Tl₂Sn(AsSe₃)₂ has an energy gap of approximately 1.08 eV. U₃Ni₃Sn₄ has an energy gap of 0 eV. It is a metal. Consider Tl0.9In0.9Sn0.1Se2, which has an energy gap of 1.66 eV. The energy gap of Cu₂HgSnS₄ is about 0.9 eV.